Energy gap
- CuTe2Br: 1.2 eV
- C26H16: 1.4 eV
- C2RhU2: 0 eV
- chromium germanium carbide (Cr2GeC): 0 eV